USbTe is a metal, with no bandgap. $E_g$(uranic oxide (UO3)) = 2.3 eV. UNi2Ge2 is metallic, so its bandgap is 0 eV. What is the bandgap of UPt? It has none, as it is a metal. For URu2Al10, the bandgap is zero. UPd2Si2 has a bandgap of 0 eV. It is a metal. What is the bandgap of UCu2Ge2? It has none, as it is a metal. URuGa is a metallic conductor, and has no bandgap. Elemental uranium is a metal, with no bandgap. UAlRh is a metallic conductor, and has no bandgap.